The bandgap is 3.6 eV for SnO₂, 1.4 eV for CsSnI₂Br, 2.44 eV for Cs₂SnS₁₄, 2.42 eV for CsSnBr0.99Cl2.01, 0 eV for IrSn₂, 3.52 eV for Sr₂ZnSn₂OS₆, 0 eV for USnAu, 0 eV for Co₄La₃Sn₁₃, 2.06 eV for Cs₂SnP₂Se₆ and 3.37 eV for SnC₂(SN)₂.